For titanium arsenide, the forbidden gap is zero.

CrFeAs has a forbidden gap of 0 eV. It is a metal.

For RbSnAsS5, the forbidden gap is about 2.07 eV.

It takes 0.68 eV to lift an electron across the forbidden gap of GaAs0.2Sb0.8.

Take the forbidden gap of indium monoarsenide to be 0.36 eV.

As3W2 is a metal (Eg = 0 eV).

Another example is In0.7Ga0.3As, with a forbidden gap of about 0.58 eV.

How wide is the forbidden gap in silver orthothioarsenite (Ag3AsS3)? It's 2.0 eV.

The forbidden gap in MnAs3H4S6N amounts to 2.08 eV.

The accepted value for the forbidden gap of K7TaAs4 is 1.8 eV.